Ba2MnO2Ag1.86Se2 is characterized by a bandgap of approximately 1.18 eV.

How wide is the bandgap in barium silicide? It's 1.3 eV.

Another example is BaNb2P2O11, with a bandgap of 3.55 eV.

Ba2FeBiS5 is known to have a bandgap of around 1.28 eV.

The conduction band of KBa2Ta3O10 lies about 3.5 eV above its valence band.

BaCr2As2 has no bandgap: it is a metal.

BaCdGeS4 exhibits a bandgap of 2.58 eV.

Barium is a metal, with no bandgap.

Going from BaZr0.5Sn0.5O3 to BaZr0.9999Bi0.0001O3, the bandgap rises from 4.2 eV to 4.9 eV.